Laboratory data

compound & method & electron–phonon coupling constant \\
\hline
La3Pd4Si4 (Immm, polycrystal, McMillan) & experiment & 0.52 \\
LaInPd (P-62m, polycrystal, McMillan) & experiment & 0.57 \\
ZrNi2Ga (Fm-3m, polycrystal, McMillan) & experiment & 0.551 \\
Ta0.1V0.9 (Im-3m, McMillan) & experiment & 0.597 \\
ZrN (Fm-3m, by McMillan's formula from the critical temperature) & experiment & 0.627 \\
Bi2Rh3Se2 (C2/m, polycrystal, McMillan) & experiment & 0.45 \\
Sn0.6In0.4Te (Fm-3m, rock salt, McMillan) & experiment & 0.67 \\
ReBe22 (Fd-3m, polycrystal, McMillan) & experiment & 0.64 \\
HfTa4 (Im-3m, McMillan) & experiment & 0.82 \\
Er2BiO2 (I4/mmm, polycrystal, McMillan) & experiment & 0.53 \\
Ta0.6Hf0.4 (Im-3m, McMillan) & experiment & 0.787 \\
Ru7B3 (P63mc, ceramic, hexagonal Ru7B3, McMillan) & experiment & 0.48 \\
Cd (P63/mmc, McMillan) & experiment & 0.38 \\
SrPd2As2 (I4/mmm, McMillan) & experiment & 0.443 \\
Pb1.6Bi0.4Pd (I4/mcm, McMillan) & experiment & 0.65 \\
MgB2 (P6/mmm, polycrystal, 87.7% dense, McMillan) & experiment & 0.89 \\
Ba3Ge16Ir4 (I4/mmm, by McMillan's formula from the critical temperature, on a polycrystal) & experiment & 0.71 \\
Rh3Bi14 (Fddd, orthorhombic Fddd, McMillan) & experiment & 0.74 \\
Nb0.62Mo0.38 (Im-3m, McMillan) & experiment & 0.425 \\
CaC6 (R-3m, McMillan) & experiment & 0.71 \\
TaNb (Im-3m, McMillan) & experiment & 0.708 \\
La(GePd)2 (I4/mmm, polycrystal, McMillan) & experiment & 0.39 \\
Nb0.4Zr0.6 (Im-3m, McMillan) & experiment & 0.964 \\
Li2Si3Ir (P63/mmc, polycrystal, McMillan) & experiment & 0.52 \\